Table 6. Bandgap of some solids
Material	$E_g$ (eV)
CeIrSi₃	0
ReSi	0
Sr₂Si₅N₈	4.68
Cu₆Si₆O₂₄H₁₂	3.8
CaSiN₂ (orthorhombic)	4.16
Li₂In₂SiS₆	3.61